Experimental results

formula & method & unit cell \\
\hline
K2Mo2O7 (P-1) & experiment & 15.79 Å³ per atom \\
SrFe0.75Zr0.25O3 (Pm-3m) & experiment & a = 3.96 Å \\
C7H14BrNO (P-1, 293 K) & experiment & 9.83 Å³ per atom \\
FeSO4 (Pnma, 293 K) & experiment & a = 8.704 Å, b = 6.801 Å, c = 4.787 Å, 11.81 Å³ per atom \\
Mo3Os (Pm-3n) & experiment & a = 4.968 Å, 15.33 Å³ per atom \\
FeCO3 (R-3c) & experiment & a = 4.692 Å, c = 15.38 Å, 9.77 Å³ per atom \\
BaEuZr2O6 (Imma, 300 K) & experiment & a = 5.876 Å, b = 8.283 Å, c = 5.884 Å \\
K2Mg0.5Zn2.5Se4 (P2/c, 296 K) & experiment & a = 7.462 Å, b = 5.969 Å, c = 11.347 Å \\
CeRuPO (P4/nmm, powder, tetragonal ZrCuSiAs type) & experiment & a = 4.028 Å, c = 8.256 Å \\
TePb (Fm-3m) & experiment & a = 6.157 Å, 29.18 Å³ per atom \\
Ti2Fe0.91Ir3.09B3 (Pbam) & experiment & a = 8.618 Å, b = 14.975 Å, c = 3.221 Å \\
NaSO2 (P2/c) & experiment & 15.05 Å³ per atom \\
K4CaU3O12 (Im-3m) & experiment & a = 8.575 Å, 15.76 Å³ per atom \\
CeNi3.5Ga1.5 (P6/mmm) & experiment & a = 5.029 Å, c = 4.097 Å \\
CuTi1.7Fe0.3S4 (Fd-3m, 293 K) & experiment & a = 10.001 Å \\
Ba2CoAg2Se2O2 (I4/mmm, 298 K) & experiment & a = 4.223 Å, c = 20.036 Å, 19.85 Å³ per atom \\